Band-gap energy
- C7H8N2O2: 2.49 eV
- UN: 0 eV